The bandgap is 3.31 eV for Ag2SO3 and 1.44 eV for Ba3In2Ag2Se2O5.